Laboratory data

[experimental] ThO2 (Fm-3m, powder): Relative cell volume V/V0 of the fluorite phase under 31.39 GPa at room temperature (below 1: smaller than at ambient pressure): value = 0.8906 ratio to ambient volume
[experimental] ThO2 (Fm-3m, powder): Relative cell volume V/V0 of the fluorite phase under 21.66 GPa at room temperature (below 1: smaller than at ambient pressure): value = 0.9166 ratio to ambient volume
[experimental] ThO2 (Fm-3m, powder): Relative cell volume V/V0 of the fluorite phase under 1.05 GPa at room temperature (below 1: smaller than at ambient pressure): value = 0.995 ratio to ambient volume